formula & method & value [muB per Fe atom] \\
\hline
Cr (Im-3m): Average magnetic moment of an Fe atom in bcc Cr with 12 and 14 at.% Fe, from polarized diffuse neutron scattering & experiment & 2 \\